Values from experiment

Bi2Te3 (R-3m, film, 1 layer, In situ ARPES) by measurement -> band gap 0.5 eV
WS2 (P63/mmc, monolayer, 2H monolayer, scanning tunneling spectroscopy, 300 K) by measurement -> band gap 2.0 eV
ScV0.1P0.9O4 (I41/amd, diffuse reflectance, 295 K) by measurement -> band gap 4.24 eV
Pb0.920Sr0.080Te (Fm-3m, rock salt, FTIR transmission, 300 K) by measurement -> band gap 0.45 eV
Cu2O (Pn-3m, film, optical reflectance) by measurement -> band gap 2.16 eV
Cs2LiVO4 (Cmc21, powder, orthorhombic Cmc21, UV-vis-NIR diffuse reflectance) by measurement -> band gap 3.7 eV
Th3N4 (R-3m) by measurement -> band gap 1.7 eV
BaAg2SnS4 (I222, powder, UV-Vis-NIR diffuse reflectance) by measurement -> band gap 1.77 eV
EuCu2GeS4 (P3121, diffuse reflectance) by measurement -> band gap 2.32 eV
Ga1.995Hf0.005O3 (C2/m, electron energy loss spectroscopy in STEM) by measurement -> band gap 4.83 eV
Nd2O3 (P-3m1, optical spectra (Kimura et al. 2000)) by measurement -> band gap 4.8 eV
ZnS (F-43m, film, UV/Vis transmittance) by measurement -> band gap 3.61 eV
RbHfCuS3 (Cmcm, powder, diffuse reflectance) by measurement -> band gap 1.7 eV
Ba3In2Ag2Se2O5 (I4/mmm, powder, diffuse reflectance) by measurement -> band gap 1.44 eV
InGaS3 (P61, imaging spectroscopic ellipsometry) by measurement -> band gap 2.73 eV
Ag2SO4 (Fddd, powder, orthorhombic, UV-vis-NIR diffuse reflectance, 300 K) by measurement -> band gap 3.86 eV